CuZn has no band gap: it is a metal.

Consider ZnBi12O20, which has a band gap of 2.69 eV.

The band gap in Zn2GeO4 amounts to about 4.68 eV.

Take the band gap of CsZnErSe3 to be 2.63 eV.

ZnI2 possesses a band gap of 4.75 eV.

For Sr(ZnSb)2, $E_g$ = 0.27 eV.

Zn2SiO4 has a 5.4 eV band gap.

The band gap of CeZn is 0 eV, as it is metallic.

Na2Zn2S3 has a 3.6 eV band gap.

BaZn2As2 is a narrow-gap material with a band gap of around 0.23 eV.